| Crystal | Band-gap energy (eV) |
|---|---|
| Ca6Sb0.94Bi1.06N2 | 1.1 |
| IrSb2 | 0.98 |
| Ga0.917In0.083As0.079Sb0.921 | 0.62 |
| gold diantimonide | 0 |
| Sn2SbSe2I3 | 1.22 |
| Al0.8Ga0.2Sb | 1.49 |